The valence and conduction bands of C18H10Cl2O2S2 are separated by around 2.08 eV.

How wide is the band gap in SiC (α)? It's 3.0 eV.

Another example is CoC2(SN)2, with a band gap of approximately 3.2 eV.

C6Li is a metal, with no band gap.